The conduction band of In(PO3)3 lies 5.6 eV above its valence band. E_g(NaIn0.9Fe0.1O2) = 2.8 eV. AgIn2 is a metal (E_g = 0 eV). How wide is the bandgap in InAs0.4Sb0.6? It's about 0.1 eV. For CoIn8Y2, the bandgap is zero. Ba3In2Ag2Se2O5 is known to have a bandgap of 1.44 eV.